Ca6As1.01Sb0.99N2 and Hg3AsSe4I have gaps of 1.5 and 2.13 eV, respectively. Chromium arsenide is metallic, so its gap is 0 eV. AgAsSe2 is a semiconductor with a gap of 0.9 eV.